{"formula": "EuNi5As3 (Cmcm, orthorhombic LaCo5P3-type)", "source": "lab-measured", "saturation moment per atom [μB]": 0.81}
{"formula": "HoAl2 (Fd-3m, 4.2 K)", "source": "lab-measured", "saturation moment per atom [μB]": 3.06}
{"formula": "TbMn6Sn6 (P6/mmm, HfFe6Ge6-type hexagonal, 2 K)", "source": "lab-measured", "saturation moment per atom [μB]": 0.3077}
{"formula": "TlMnO3.5 (Fd-3m, 10 K)", "source": "lab-measured", "saturation moment per atom [μB]": 0.4982}